{"formula": "NiO (R-3m, 298 K)", "source": "lab-measured", "Poisson's ratio": 0.28}
{"formula": "ZnO (P63mc)", "source": "lab-measured", "Poisson's ratio": 0.34}